Cr3Ru has no band gap: it is a metal.

It takes 1.29 eV to lift an electron across the band gap of RuS1.92.

RuS1.90 has a wider band gap (1.25 eV) than Ru2Ge3 (high-temperature) (0.34 eV).